Experimental results

Researchers measured CuS (P63/mmc) and found that its unit cell is a = 3.8 Å, c = 16.38 Å, 17.0 Å³ per atom.
When LiH2C2O3 (P21/c, 120 K) is measured, the unit cell is 9.1 Å³ per atom.
When Sr2V2Se3O13 (P21/c, 296 K) is measured, the unit cell is 15.1 Å³ per atom.
Researchers measured Mn7SiO12 (I41/acd) and found that its unit cell is a = 9.37 Å, c = 18.58 Å, 10.2 Å³ per atom.
Researchers measured BiSeBr (Pnma, powder) and found that its unit cell is a = 8.21 Å, b = 4.11 Å, c = 10.48 Å.
When BiTe (P-3m1) is measured, the unit cell is c = 24 Å.
Researchers measured KScF4 (C2/m, 293 K) and found that its unit cell is 16.7 Å³ per atom.
Researchers measured Fe5C2 (C2/c, powder) and found that its unit cell is a = 11.59 Å, b = 4.58 Å, c = 5.06 Å.
When Fe2Te4O11 (P21/c) is measured, the unit cell is 14.3 Å³ per atom.
Researchers measured Li4NiTeO6 (C2/m) and found that its unit cell is a = 5.16 Å, b = 8.89 Å, c = 5.14 Å.
When Co3BO5 (Pbam) is measured, the unit cell is a = 9.3 Å, b = 11.95 Å, c = 2.97 Å, 9.2 Å³ per atom.
Researchers measured TiC (Fm-3m, powder, 298 K) and found that its unit cell is a = 4.32 Å.
When Al2B3HO8 (Pnma, 293 K) is measured, the unit cell is a = 7.48 Å, b = 10.53 Å, c = 8.85 Å, 12.5 Å³ per atom.
Researchers measured Zn0.8Co0.2Cr2O4 (Fd-3m, cubic spinel, 295 K) and found that its unit cell is a = 8.33 Å.
Researchers measured Sr3AlAs3 (Cmce, 200 K) and found that its unit cell is b = 6.57 Å.
When LaSi2 (I41/amd) is measured, the unit cell is a = 4.28 Å, c = 13.75 Å.